Measured properties

| composition | unit cell, lab-measured |
|---|---|
| MoOCl2 (C2/m, monoclinic NbOCl2-type layered) | a = 12.721 Å, b = 3.755 Å, c = 6.524 Å |
| SmO (Fm-3m, powder) | a = 4.943 Å |
| LiTl (Pm-3m) | a = 3.435 Å, 20.27 Å³ per atom |
| Al2Cu0.2Zn0.8O4 (Fd-3m, nanostructure) | a = 8.057 Å |
| As4S4 (P21/c, pararealgar, monoclinic P2_1/c) | a = 9.909 Å, b = 9.655 Å, c = 8.502 Å |
| USi2 (P6/mmm) | a = 4.028 Å, c = 3.852 Å |
| KEuPSe4 (Pnma, 170 K) | a = 17.516 Å, b = 7.013 Å, c = 6.902 Å, 30.28 Å³ per atom |
| HoNbO4 (C2/c, powder) | b = 10.957 Å |
| Ba3As14 (P21/c) | 27.58 Å³ per atom |
| YGa2.997Cr0.003B4O12 (R32, 300 K) | a = 9.449 Å |
| Ho(AlGe)2 (P-3m1) | a = 4.191 Å, c = 6.653 Å |
| Gd4GaSbS9 (Aea2, 293 K) | a = 13.573 Å, b = 13.896 Å, c = 14.098 Å, 22.16 Å³ per atom |
| LuBi (Fm-3m) | a = 6.16 Å |
| GdTiGe (I4/mmm) | a = 4.08 Å, c = 15.45 Å, 21.43 Å³ per atom |
| K2NaH10IO10 (P-1) | 10.39 Å³ per atom |
| CaPH5O6 (Cc, 70 K) | 9.35 Å³ per atom |
| BaCuP (P63/mmc) | a = 4.239 Å |
| CsCr5S8 (C2/m) | a = 17.915 Å, b = 3.464 Å, c = 8.732 Å |
| NdCoO3 (Pnma, powder, 295 K) | a = 5.337 Å, b = 7.544 Å, c = 5.346 Å |
| Na3InS3 (C2/c) | 25.03 Å³ per atom |
| CaMnSiHO5 (P212121, 100 K) | a = 5.837 Å, b = 7.211 Å, c = 8.693 Å, 10.16 Å³ per atom |
| Co8.1Ni0.9S8 (Fm-3m) | a = 9.943 Å |
| Y2O3 (Ia-3) | a = 10.582 Å, 14.81 Å³ per atom |
| C2H3O (C2/c, 100 K) | 8.03 Å³ per atom |
| CsC(N2O)2 (P-1, 153 K) | a = 5.393 Å, b = 7.356 Å, c = 7.428 Å |
| Tm2Al3Si2 (C2/m, 295 K) | a = 10.034 Å, b = 3.998 Å, c = 6.536 Å |
| MgH22SO15 (P-1, 5 K) | 8.99 Å³ per atom |
| TbFWO4 (P-1) | a = 4.672 Å, b = 6.08 Å, c = 6.88 Å |
| C10H4Cl2CuN4S4 (P-1, 298 K) | 13.74 Å³ per atom |
| C17H10N5O8S4 (P-1, 200.2 K) | a = 9.543 Å, b = 11.055 Å, c = 11.867 Å |
| La0.7Bi0.3FeO3 (Pnma, ceramic, orthorhombic perovskite, Pbnm setting) | a = 5.552 Å, b = 5.571 Å, c = 7.859 Å |
| CuTi0.9Sn1.1S4 (Fd-3m, 300 K) | a = 10.233 Å |